Consider Fe0.17ZrSe2, which has a forbidden gap of 0.43 eV. Fe₅SiB₂ has no forbidden gap: it is a metal. CuFe₂Ge₂ is metallic, so its forbidden gap is 0 eV. Iron tetraphosphide (FeP₄) ($E_g$ = 0.32 eV) is a narrow-gap material. BaZr0.84Fe0.16O3 is characterized by a forbidden gap of around 3.0 eV. The forbidden gap of FeGa2.634Al0.366 is 0.4 eV.